SrLa4Ti4O15 ($E_g$ = 3.82 eV) is a wide-gap material. Take the band gap of Ca2GdSbO6 to be 4.7 eV. Consider Ca2NiOsO6, which has a band gap of 0.33 eV. Take the band gap of strontium tetraborate (SrB4O7) to be approximately 10.33 eV. MnO2 (β) is a narrow-gap material with a band gap of 0.26 eV. It takes 6.4 eV to lift an electron across the band gap of Gd3Sc2Ga3O12.